For Ge30P16Te8, Eg = 0.62 eV. Mg2PN3 possesses a band gap of about 5.0 eV. Going from cadmium tin phosphide (CdSnP2) to lithium iron(III) diphosphate, the band gap rises from 1.17 eV to 2.58 eV. Silver tetrathiophosphate is a semiconductor with a band gap of 2.43 eV. For diiron phosphide, the band gap is zero. Another example is V2PO5, with a band gap of 0.48 eV. The band gap of PRhTa is 0 eV, as it is metallic. The band gap of ZnP2 (P41212) (2.21 eV) is narrower than that of BiPO4 (P21/c) (3.85 eV).